Cs2CdGe3S8
Band gap: 3.38 eV

CeCd3P3
Band gap: 0.75 eV

SrCdGeS4
Band gap: 2.6 eV

Sr2CdGe2OS6
Band gap: 3.13 eV

CdI2
Band gap: 3.5 eV

CuCd2InSe4
Band gap: 1.05 eV